Bandgap
- Zn₂Mo₃O₈: 1.9 eV
- strontium metaniobate (SrNb₂O₆): 4.18 eV
- La₂MoO₆: 3.65 eV
- copper(II) orthovanadate (Cu₃V₂O₈): 2.0 eV
- Rb1.56Ni0.78Ti7.22O16: 2.45 eV
- lithium nickelate (LiNiO₂): 0.4 eV
- YBa₂Cu₃O₆: 1.7 eV
- RbH₃(SeO₃)₂: 4.84 eV
- PtCoO₂: 0 eV
- La₃GaS₅O: 2.3 eV